Ga₄Pb₄GeS₁₂ is characterized by a band gap of about 2.35 eV. The band gap is 3.49 eV in Pb₂Se₂O₇, against 1.6 eV in Pb₉As₄S₁₅. The valence and conduction bands of Pb₃Nb₂O₈ are separated by around 2.72 eV. Pb₃Y is a metal, with no band gap. Sb₂PbO₆ is a wide-gap material whose band gap is approximately 3.54 eV. The conduction band of strontium orthoplumbate (Sr₂PbO₄) lies about 1.75 eV above its valence band. The conduction band of CsPbBr₂Cl lies about 2.57 eV above its valence band. The band gap in RbPbCO₃F amounts to around 4.1 eV. Pb2.8SBr1.8I1.9 ($E_g$ = 2.29 eV) is a semiconductor.